It takes about 4.17 eV to lift an electron across the energy gap of copper(I) azide.

What is the energy gap of C₈H₆Cl₂N₂? It is approximately 3.8 eV.

CaSiN₂ (orthorhombic)'s energy gap is about 4.16 eV.

YTaN₂O is characterized by an energy gap of around 2.1 eV.

For lithium zinc nitride, Eg = 1.98 eV.

MnAs₃H₄S₆N is a semiconductor with an energy gap of 2.08 eV.